Experimental results

CaF2 (Fm-3m, powder, 300 K): Ratio of the zero-pressure volume of cotunnite (Pnma) CaF2 to that of fluorite CaF2, V0(Pnma)/V0(fluorite), the Pnma volume extrapolated by a Birch-Murnaghan fit with K0' fixed at 4.7 (uncertainty 0.01; below 1 means Pnma is denser) by measurement -> value 0.94 1
CdAl2S4 (I-4, powder, 300 K): Axial ratio c/a under 9.9 GPa of hydrostatic pressure, up smoothly from 1.82 at 1 atm by measurement -> value 1.84 1
Ir0.5Pt0.5 (Fm-3m, fcc solid solution, 300 K): B0', third-order Birch-Murnaghan fit by measurement -> value 6 1
ZnO (P63mc, powder, 298 K): Local wurtzite parameter u around Mg (Mg-O bond length along c divided by twice the height of the MgO4 tetrahedron), in ZnO with 12.5% of Zn replaced by Mg; larger than the 0.382 around Zn in pure ZnO by measurement -> value 0.395 1
TlInTe2 (I4/mcm, powder, tetragonal TlSe-type (B37)): B0' from third-order Birch-Murnaghan fit by measurement -> value 7.3 1
LaTiO3 (Pm-3m, film): Poisson ratio e_zz/(e_zz - 2 e_xx) from the out-of-plane expansion e_zz of a 4 nm (001) LaTiO3 film under biaxial compression e_xx = -1.70% (less strained films, with c/a below 1.03, give about 0.4 or more) by measurement -> value 0.33 1
Mg (P63/mmc, 295 K): Room-temperature electrical resistance of Mg at a nominal 30,000 kg/cm2 (2.94 GPa on Bridgman's 1952 scale) divided by that at one atmosphere, R/R0 (a ratio of resistances; below 1 is a fall) by measurement -> value 0.886 1
Rh (Fm-3m, powder, fcc, 300 K): K0' isothermal, Vinet EoS by measurement -> value 5.7 1
MgO (Fm-3m): Photoelastic difference p11 - p12: inverse optical (electronic) permittivity along [100] minus that along [001], per unit of strain along [100] minus strain along [001], tension positive. Negative means the permittivity is higher along the more stretched axis by measurement -> value -0.24 1
Ag (Fm-3m): Volume size factor of Au dissolved in Ag: relative change of the atomic volume per unit Au fraction x, (1/V)(dV/dx) as x goes to 0 (negative means the lattice contracts) by measurement -> value -0.0178 1
HfB2 (P6/mmm, powder): Cell volume of HfB2 at 208 GPa as a fraction of its ambient-pressure volume, V/V0, with the hexagonal AlB2 structure kept up to this highest pressure (nonhydrostatic compression without a pressure medium, which gives a somewhat larger volume than hydrostatic pressure would) by measurement -> value 0.7 1
N2 (Pa-3, 8 K): Mode Grüneisen parameter, -dln(frequency)/dln(volume), of the higher-frequency Tg libron of solid α-N2 at 8 K (positive: the frequency rises on compression); uncertainty ±0.10 by measurement -> value 1.7 1
Al (Fm-3m, polycrystal, 295 K): Axial ratio c/a of hcp Al formed from fcc Al, at 370 GPa and room temperature (a = 2.182 Å, c = 3.557 Å) by measurement -> value 1.63 1
HfTiO4 (Pbcn, ceramic, columbite-type (alpha-PbO2), disordered cations, 300 K): B0', third-order Birch-Murnaghan by measurement -> value 4.5 1
MnS2 (Pa-3, powder, 10 K): Axial ratio c/a of the pseudo-tetragonal distortion that accompanies type-III antiferromagnetic order in MnS2, at 10 K (c is the longer axis; the ratio is exactly 1 in the cubic paramagnet above the Neel temperature of 48 K) by measurement -> value 1.0006 1
GaN (P63mc, film): Axial ratio c/a of wurtzite ScxGa1-xN at x = 0.14, lowered from 1.635 in the Sc-free film by measurement -> value 1.612 1
ZnO (P63mc): logarithmic volume derivative of the electronic dielectric constant (the squared long-wavelength refractive index), d ln ε∞ / d ln V, averaged over the ordinary and extraordinary rays, at room temperature, under hydrostatic pressure up to 8 GPa (positive: it falls on compression) by measurement -> value 0.49 1
B13C2 (R-3m, trigonal boron carbide, ordered, 293 K): K' from third-order Birch-Murnaghan fit by measurement -> value 3.2 1
B6P (R-3m, powder, 300 K): Pressure derivative of the isothermal bulk modulus, dB/dP at zero pressure (positive: stiffens under compression), from a Murnaghan fit to 300 K volumes up to 26 GPa, with B0 = 192(11) GPa; uncertainty 1.2 by measurement -> value 5.5 1
GeTe (R3m): Hexagonal-axis c/a ratio at ambient conditions with 20% of the Te replaced by Se, up from 2.561 in pure GeTe (undistorted rock salt is 2.4495) by measurement -> value 2.578 1
Ir (Fm-3m, 300 K): Pressure derivative of the bulk modulus B0' = dB/dP of fcc Ir at zero pressure and 300 K, from an equation-of-state fit to cell volume against pressure up to 70 GPa in neon (fitted with V0 = 56.64 A^3 per 4-atom cell and B0 = 341 GPa); positive means it stiffens under compression by measurement -> value 4.7 1
ZnS (F-43m, zincblende): B0' by measurement -> value 4.4 1
LaB6 (Pm-3m, 300 K): Pressure derivative of the bulk modulus, B0' = dB/dP (positive: stiffens on compression), from a third-order Birch-Murnaghan fit to the cell volume up to 39.1 GPa (B0 = 179 GPa) by measurement -> value 3.6 1
Bi2S3 (Pnma): Pressure derivative K' = dK/dP of the bulk modulus of Bi2S3 at zero pressure, from a third-order Birch-Murnaghan fit of cell volume against hydrostatic pressure over 0-10 GPa (K0 = 36.6 GPa); positive means the crystal stiffens under compression by measurement -> value 6.4 1